It takes approximately 0.16 eV to lift an electron across the band gap of FeNiSb6.

The valence and conduction bands of Bi6Fe2Ti3O18 are separated by 2.5 eV.